The energy gap is 0 eV for CeCoSi, 0 eV for CoLu₃, 0 eV for YbGa₅Co and 3.7 eV for Co(IO₃)₂.